Band gap
- DyMn2O5: 1.78 eV
- holmium manganite: 1.35 eV
- Mg0.457Mn0.543SiN2: 3.6 eV
- MnC2(SN)2: 4.2 eV
- Mn2Au: 0 eV
- Zn0.12Mn0.88Ga2Se4: 2.65 eV